NiO has a 3.85 eV band gap. $E_g$(Ga1.2In0.8O3) = 3.82 eV. How wide is the band gap in U3F12(H2O)? It's 3.8 eV. The band gap in Ca0.95Mn0.05MoO4 amounts to around 3.76 eV. SrLa2Ti3O10 ($E_g$ = 3.14 eV) is a wide-gap material. Sr2MnGe2O7 has a 3.5 eV band gap. Ba2GdSbO6 exhibits a band gap of 4.46 eV. CuNb2O6's band gap is around 1.9 eV. The accepted value for the band gap of YZnAsO is about 1.9 eV. Zn(OH)F is characterized by a band gap of about 3.6 eV.